{"formula": "CoGeO3 (C2/c, powder): Néel temperature of monoclinic (C2/c) CoGeO3: antiferromagnetic order with k = (1,0,0), Co spins ferromagnetic within each chain and antiferromagnetic between chains, sets in below this temperature", "source": "measured", "value [K]": 36}
{"formula": "CrGe (P213): Curie-Weiss temperature of paramagnetic CrGe, fitted to the susceptibility above 200 K (negative conventionally means net antiferromagnetic coupling; it is not an ordering temperature, as this itinerant metal does not order)", "source": "measured", "value [K]": -391}
{"formula": "Ca(FeAs)2 (I4/mmm): Antiferromagnetic (spin-density-wave) ordering temperature, on warming, of CaFe2-xNixAs2 with x = 0.020 (1% of Fe replaced by Ni); 172 K when undoped", "source": "measured", "value [K]": 148}
{"formula": "Co4N (Pm-3m, film): Ferromagnetic Curie temperature of antiperovskite Co3PdN (Co4N with one quarter of the Co replaced by Pd)", "source": "measured", "value [K]": 560}
{"formula": "FeSi (P213, polycrystal): Curie temperature of the very weak ferromagnetic order found when 10% of the Fe in FeSi is replaced by Ru (Fe0.9Ru0.1Si)", "source": "measured", "value [K]": 14}
{"formula": "Cr2GaC (P63/mmc, film): Magnetic ordering temperature with 50% of Cr replaced by Mn: broad transition (±30 K) from soft, non-collinear ferromagnetic order to the paramagnetic state", "source": "measured", "value [K]": 230}
{"formula": "Eu(CoP)2 (I4/mmm, powder): Neel temperature of the antiferromagnetic (presumably helical) order of Eu in EuCo2P2 with 5% of Co replaced by Ni, down from 67.9 K undoped", "source": "measured", "value [K]": 64.96}
{"formula": "Zr5Pt3 (P63/mcm): Superconducting transition temperature (approximate) of Zr5Pt3 with 3% of its Zr replaced by Hf, Zr4.85Hf0.15Pt3; higher than the 6.4 K of Zr5Pt3 made from purer elements in a separate study", "source": "measured", "value [K]": 7.5}
{"formula": "CrTe2 (P-3m1, film, 7 layers): Approximate Curie temperature of ferromagnetic order, with an out-of-plane easy axis, in a seven-layer CrTe2 film", "source": "measured", "value [K]": 300}
{"formula": "LiCoF4 (P21/c, powder): Neel temperature: LiCoF4 goes from paramagnetic to collinear antiferromagnetic order on cooling below it (magnetic cell 2a, b, c; neighbouring Co spins antiparallel within each perovskite-like layer)", "source": "measured", "value [K]": 150}
{"formula": "Ca(FeAs)2 (I4/mmm): Temperature, on cooling, of the first-order transition into the collapsed tetragonal (short c axis) phase with 2.3% of the Fe in CaFe2As2 replaced by Ru; the undoped crystal does not collapse at ambient pressure", "source": "measured", "value [K]": 42}
{"formula": "Zr(MnGe)6 (P6/mmm, powder): Néel temperature (antiferromagnetic order) of ZrMn6Ge4.8Ga1.2, with Ga in place of 1.2 of the 6 Ge atoms (640 K without Ga)", "source": "measured", "value [K]": 520}
{"formula": "MnRh (Pm-3m, film, 20 nm): Néel temperature (paramagnetic to antiferromagnetic on cooling, no thermal hysteresis, spin arrangement not determined) of a 20 nm epitaxial CsCl-type Mn50Rh50 film on MgO(001)", "source": "measured", "value [K]": 150}
{"formula": "AlN (P63mc): Implantation temperature above which trace Li in AlN diffuses and takes up substitutional lattice sites; when implanted at room temperature it sits mainly on interstitial sites", "source": "measured", "value [K]": 700}
{"formula": "Ca(FeAs)2 (I4/mmm): Antiferromagnetic (spin-density-wave) ordering temperature of CaFe2As2 with nominally 5% (about 3.5% by EDX) of the Fe replaced by Co, down from 166 K undoped; the structural transition lies separately at 142 K", "source": "measured", "value [K]": 131}
{"formula": "SnPSe3 (P21/c): Ferroelectric Curie temperature (paraelectric P21/c to polar phase on cooling) of SnPSe3 with 74% of the Se replaced by S; it rises with S content", "source": "measured", "value [K]": 288.47}
{"formula": "CrO2 (P42/mnm, powder): Curie temperature of the apparently ferrimagnetic order with V replacing 20% of the Cr (undoped CrO2 is ferromagnetic below 396 K)", "source": "measured", "value [K]": 114}
{"formula": "LiNiO2 (R-3m, powder): Curie-Weiss temperature (positive = net ferromagnetic coupling) of layered LiNiO2 with imperfect Li/Ni order, 2.6% Ni on Li sites (antisite swaps together with some Ni excess); it is higher than the 26.7 K of fully layer-ordered LiNiO2 in the same study", "source": "measured", "value [K]": 74.6}
{"formula": "Na2Mn3Cl8 (R-3m, powder): Temperature TN2 of the second magnetic transition, on cooling from one incommensurate antiferromagnetic state to another (best described as a cycloid, q = (0.328, 0.212, 3/2) at 0.3 K)", "source": "measured", "value [K]": 0.6}
{"formula": "MnC2(SN)2 (C2/m, powder): Curie-Weiss temperature of Mn(NCS)2 from the paramagnetic susceptibility above 150 K, a measure of the net exchange between Mn spins; negative means net antiferromagnetic coupling", "source": "measured", "value [K]": -115}
{"formula": "Fe3Ge (P63/mmc): Curie temperature of hexagonal D019 Fe3Ge: ferromagnetic order (Fe spins parallel) below it, paramagnetic above", "source": "measured", "value [K]": 640}
{"formula": "CsI (Pm-3m): Melting temperature of CsI at a pressure of 0.25 Mbar (25 GPa), reached by shock compression (the absolute temperature, not the rise from ambient pressure)", "source": "measured", "value [K]": 3500}
{"formula": "CeB6 (Pm-3m): Temperature below which the paramagnet enters phase IV (multipolar order, proposed to be octupolar, with no magnetic dipole order) at low field in Ce0.75La0.25B6, with 25% of Ce replaced by La", "source": "measured", "value [K]": 1.6}
{"formula": "Cr2S3 (R-3, powder): Magnetic ordering (Néel) temperature, below which a weak spontaneous magnetisation appears (nearly compensated ferrimagnetic order), of Cr-rich (sulfur-deficient) Cr2S2.92, equivalent to about 0.055 excess Cr per Cr2S3 formula unit; the temperature itself, not a shift", "source": "measured", "value [K]": 118}